IrOs3 is a metal (Eg = 0 eV). For Sn4Ir, the forbidden gap is zero. Eg(Ir3Si5) = 1.2 eV. IrGe has no forbidden gap: it is a metal. ThIrSi has no forbidden gap: it is a metal. Take the forbidden gap of iridium diselenide (IrSe2) to be around 1.0 eV. The valence and conduction bands of lithium iridate (Li2IrO3) are separated by 0.34 eV. For UIr, the forbidden gap is zero. IrW3 has a forbidden gap of 0 eV. It is a metal. The valence and conduction bands of TaIrSn are separated by 2.4 eV.